LaFe2As2 has no band gap: it is a metal.

The accepted value for the band gap of NdFeO3 is 2.06 eV.

FeSi exhibits a band gap of 0.06 eV.

FeTa3S6 is a metal, with no band gap.

For Bi2FeCrO6, the band gap is 1.5 eV.

Al2(FeSi)3 has a band gap of 0.18 eV.